Take the band gap of ScTlS2 to be 1.51 eV. Take the band gap of Tl2CdGeSe4 to be around 1.71 eV.